What is the band gap of Ca? It has none, as it is a metal. $E_g$(CaS) = 4.4 eV.